Experimental results

Researchers measured CeB8ClO20 (P21/c, 100 K) and found that its unit cell is 12.76 Å³ per atom. Researchers measured EuCd2As2 (P-3m1, trigonal, CaAl2Si2-type, 300 K) and found that its unit cell is a = 4.441 Å, c = 7.325 Å. Researchers measured SrTeO3 (C2, 295 K) and found that its unit cell is 17.89 Å³ per atom. Researchers measured Y2In (P63/mmc) and found that its unit cell is a = 5.37 Å, c = 6.79 Å, 28.26 Å³ per atom. When CuS2 (P21, 293 K) is measured, the unit cell is 15.46 Å³ per atom. Researchers measured PaCl5 (C2/c) and found that its unit cell is 30.38 Å³ per atom. When Na2Cu4S3 (C2/m) is measured, the unit cell is 16.50 Å³ per atom. Researchers measured C3H5O2N5 (P21/c, 296 K) and found that its unit cell is 10.05 Å³ per atom. When WB2 (P63/mmc, powder, 300 K) is measured, the unit cell is c = 13.867 Å. When K2Sn2O3 (R-3m) is measured, the unit cell is a = 6.001 Å, c = 14.327 Å. When Lu2SiO5 (C2/c, 293 K) is measured, the unit cell is 12.84 Å³ per atom. Researchers measured Tm(OH)3 (P63/m) and found that its unit cell is a = 6.221 Å, c = 3.503 Å. When BaTb2ZnO5 (Pnma) is measured, the unit cell is a = 12.429 Å, b = 5.756 Å, c = 7.122 Å, 14.15 Å³ per atom. Researchers measured Zn2AsO6 (P21/c) and found that its unit cell is 13.96 Å³ per atom. When CoN (F-43m, film) is measured, the unit cell is a = 4.33 Å. When LaB4 (P4/mbm) is measured, the unit cell is a = 7.324 Å, c = 4.181 Å.